Table 2. Band gap of some solids
Material	E_g (eV)
Cd0.97Be0.03Te	1.61
SnSe0.7Te0.3	0.64